Another example is SnZrSe₃, with a band gap of 1.07 eV.

Ag₂MnSnS₄ is characterized by a band gap of around 2.0 eV.

ZnSnAs₂ possesses a band gap of approximately 0.7 eV.

Consider Cu2.05Mn0.98Sn0.99Se4, which has a band gap of 1.21 eV.

Rb₂SnCl₆ (Eg = 4.42 eV) is a wide-gap material.

The accepted value for the band gap of AgIn0.95Sn0.05O2 is around 2.05 eV.